[measured] Al2O3 (C2/m, powder): Slope of the monoclinic angle beta of (AlxGa1-x)2O3 with the Al cation fraction x, from a linear fit on the Ga-rich side (beta = 103.87 degrees at x = 0); positive means the angle opens as Al replaces Ga, and so closes as Ga replaces Al: value = 0.31 degrees per unit Al fraction x